How wide is the band gap in La2Mn2Se2O3? It's approximately 1.38 eV.

The band gap in Cs6Sn2Se4(PSe5)2 amounts to around 2.09 eV.

The conduction band of thallium indium selenide (TlInSe2) lies approximately 1.21 eV above its valence band.

The valence and conduction bands of arsenic(III) selenide are separated by approximately 2.1 eV.

ZrSSe exhibits a band gap of 1.46 eV.

KPbBiSe3 has a band gap of approximately 0.58 eV.

With a band gap of 1.54 eV, HfS0.8Se1.2 is a semiconductor.

Hg3Se2Br2 is characterized by a band gap of 2.22 eV.

Cu3SbSe4 has a band gap of 0.31 eV.

The conduction band of ZnCd2Se3 lies approximately 1.99 eV above its valence band.